It takes 3.0 eV to lift an electron across the energy gap of Cu0.11Li0.89GaO2.

Na2Ga2SiS6 is characterized by an energy gap of about 3.93 eV.